Consider RbI, which has a forbidden gap of 6.1 eV.

Take the forbidden gap of Cs2SnI3.18Br2.82 to be approximately 1.52 eV.

Sc(IO3)3 has a wider forbidden gap (4.52 eV) than Cs3Bi2I6Cl3 (2.07 eV).